Rb2Au2I6 is a semiconductor. Its band gap is 1.11 eV. Take the band gap of BiI3 to be about 1.7 eV. Cs3Cu2I5 is a wide-gap material. Its band gap is 3.8 eV. The band gap of RbPb2Br4I is 2.94 eV.